{"formula": "AgGaSe2 (I-42d, 77 K): Hydrostatic pressure coefficient of the band-edge exciton emission of AgGaSe2 at 77 K; positive means the energy rises under compression", "source": "measured", "value [meV/kbar]": 3.8}
{"formula": "Ge0.939Sn0.061 (Fd-3m, diamond-type random alloy, 300 K): effective absorption edge from alpha squared extrapolation, mixed Gamma-L character", "source": "measured", "value [meV/kbar]": 9.2}